The valence and conduction bands of silver niobate (AgNbO3) are separated by approximately 2.8 eV.

The band gap of PbSbO2I is 2.48 eV.

How wide is the band gap in Ga2O3 (β)? It's approximately 4.85 eV.

For SrBi2O6, the band gap is 1.93 eV.